Measured properties

[experimental] WSe2 (P63/mmc, nanostructure, 1 layer, 1.7 K): Approximate energy by which the broad V-induced emission band (exciton bound to the V acceptor level) lies below the neutral exciton (positive = below) in monolayer WSe2 with nominally 0.3 to 1 at% V on W sites, at 1.7 K: value = 160 meV
[experimental] Si (Fd-3m): Depth below the conduction-band minimum of the (-/0) acceptor level of oxygen on a silicon vacancy (off-centre substitutional O, the VO or A centre), as the activation enthalpy for electron emission; dilute limit: value = 153 meV
[experimental] SiC (R3m, 15-layer polytype, 77 K): Ionisation energy of the Al acceptor (level above the valence band top) in 15R-SiC, middle one of the three cubic-like sites; dilute Al, about 1e18 cm-3; uncertainty about 7 meV: value = 230 meV
[experimental] SiC (P63mc, 4-layer polytype): Thermal ionisation energy of the neutral sulfur double donor (0/+) in 4H-SiC, as depth below the conduction band edge; the deeper of two reported levels: value = 520 meV
[experimental] TiS3 (P21/m, nanostructure): Increase of the optical absorption-edge band gap (from 0.99 to 1.08 eV) under an estimated 0.3-0.7% uniaxial, not biaxial, tensile strain along the in-plane b (chain) axis; positive means the gap widens: value = 90 meV
[experimental] Pb0.94Ge0.06Se (Fm-3m, rocksalt, 300 K): gap difference Eg(Pb0.94Ge0.06Se) - Eg(PbSe), both annealed films; not an absolute gap: value = 21 meV
[experimental] Zr2Co (I4/mcm, polycrystal): Energy of the low-lying optical phonon, as the main Einstein term fitted to the measured lattice heat capacity, in unsubstituted Zr2Co (x = 0 reference of Zr2Co1-xNix): value = 8.74 meV
[experimental] CdTe (F-43m, film, 5 K): Band gap (first heavy-hole to first conduction subband) at 5 K of a (001) superlattice of 32.2 A HgTe wells and 32.7 A Cd-rich barriers, about 10 cation planes each. The barriers are not pure CdTe but Hg(1-x)Cd(x)Te with mean x about 0.55: value = 210 meV